PbS₃Ta is a metallic conductor, and has no band gap.

The conduction band of LiNb0.75Ta0.25O3 lies 4.1 eV above its valence band.

CsTaN₂ has a 2.2 eV band gap.

The valence and conduction bands of K₇TaAs₄ are separated by 1.8 eV.

What is the band gap of Ta₂AlC? It has none, as it is a metal.

Ta₂Se is a metal, with no band gap.